For K₂TiCu₂S₄, the energy gap is approximately 2.04 eV. EuCu₅ is a metal ($E_g$ = 0 eV).